The valence and conduction bands of Zn₄B₆O₁₂Se are separated by about 4.42 eV.

BaSe₃ has a gap of around 1.6 eV.

IrSe₂ is a semiconductor. Its gap is about 1.0 eV.

SrSe is a wide-gap material whose gap is about 3.81 eV.

Sr₂GaO₃CuSe is a semiconductor with a gap of 1.86 eV.

Gd₄O₄Se₃ is a semiconductor whose gap is approximately 1.46 eV.